The valence and conduction bands of NaLiZnS₂ are separated by 3.41 eV.

Cs₃ZnI₅ is known to have a band gap of approximately 4.33 eV.

MgZn₅ is a metallic conductor, and has no band gap.

The band gap in Cd0.9432Zn0.0568Te amounts to 1.55 eV.